{"formula": "C4H5N (P21/c, 295 K)", "source": "experimental", "unit cell": "9.35 Å³ per atom"}
{"formula": "K3ZnNCl4O3 (Pnma, 293 K)", "source": "experimental", "unit cell": "a = 9.256 Å, b = 9.726 Å, c = 12.073 Å, 22.64 Å³ per atom"}